Experimental results

CuPd (Pm-3m) by measurement -> formation enthalpy -25.3 kJ/mol
TlAgTe (Pnma, at 298 K, by electromotive force measurements) by measurement -> formation enthalpy -64 kJ/mol
WSe2 (P63/mmc, at 298 K) by measurement -> formation enthalpy -190 kJ/mol
Nd2TeO6 (P212121, at 298 K, from vapour pressures and drop calorimetry) by measurement -> formation enthalpy -2426 kJ/mol
K3Sb (P63/mmc, 298 K) by measurement -> formation enthalpy -180 kJ/mol
LaBr3 (P63/m, 298.15 K) by measurement -> formation enthalpy -904.3 kJ/mol
BiI3 (R-3, at 298 K) by measurement -> formation enthalpy -150 kJ/mol
Yb2Ni17 (P63/mmc) by measurement -> formation enthalpy -264.2 kJ/mol
Nd(HO)3 (P63/m, powder, 298.15 K) by measurement -> formation enthalpy -1403 kJ/mol
Ni3P (I-4, 298 K) by measurement -> formation enthalpy -210 kJ/mol
GaI3 (P21/c, at 298 K) by measurement -> formation enthalpy -239 kJ/mol
CdSe (P63mc, 298 K) by measurement -> formation enthalpy -143 kJ/mol
Mo2.535Pt1.465 (P63/mmc, 298.15 K) by measurement -> formation enthalpy -104.4 kJ/mol
EuClO (P4/nmm) by measurement -> formation enthalpy -903.4 kJ/mol
TiCo2Si (Fm-3m, give or take 0.018, at 298 K, by direct synthesis calorimetry) by measurement -> formation enthalpy -245 kJ/mol
TlAgS (Pnma, 298 K) by measurement -> formation enthalpy -72.91 kJ/mol
NH4ClO4 (Pnma, powder, 298.15 K) by measurement -> formation enthalpy -296 kJ/mol
CoSi2 (Fm-3m, powder, 298 K) by measurement -> formation enthalpy -98.7 kJ/mol
BiF3 (Pnma) by measurement -> formation enthalpy -899.6 kJ/mol
NiBi (P63/mmc, at 298 K, by solution calorimetry) by measurement -> formation enthalpy -7.41 kJ/mol
NaClO3 (P213, 298.15 K) by measurement -> formation enthalpy -365.8 kJ/mol
AuPb3 (I-42m, at 298 K, by solution calorimetry in liquid lead) by measurement -> formation enthalpy -6.41 kJ/mol
KClO4 (Pnma, 298.15 K) by measurement -> formation enthalpy -432.8 kJ/mol
InAgTe2 (I-42d, powder, 298 K) by measurement -> formation enthalpy -115.1 kJ/mol
Ag3SbS3 (R3c, powder, 298 K) by measurement -> formation enthalpy -141 kJ/mol
Y5Ru2 (C2/c, powder) by measurement -> formation enthalpy -191.1 kJ/mol
K2PtF6 (P-3m1, at 298 K, by solution calorimetry) by measurement -> formation enthalpy -2055 kJ/mol
SnS (Pnma, 298 K) by measurement -> formation enthalpy -110 kJ/mol
LuPO4 (I41/amd, powder, 298.15 K) by measurement -> formation enthalpy -1956 kJ/mol
Sr2CoMoO6 (I4/m, powder, 298.15 K) by measurement -> formation enthalpy -2423 kJ/mol
NaC (I41/acd, at 298 K, from a table of selected values) by measurement -> formation enthalpy 8.59 kJ/mol
MnTe2 (Pa-3, at 298 K, from electromotive forces at 300–450 K) by measurement -> formation enthalpy -125 kJ/mol